| composition | unit cell, experimental |
|---|---|
| Ho2O3 (Ia-3, powder) | a = 10.607 Å |
| ScClO (Pmmn, 295 K) | c = 8.161 Å |
| H11S2N3O7 (Pna21, 302 K) | a = 9.969 Å, b = 13.077 Å, c = 6.02 Å, 8.53 Å³ per atom |
| PbO (P4/nmm, 77 K) | a = 3.968 Å, c = 4.999 Å, 19.68 Å³ per atom |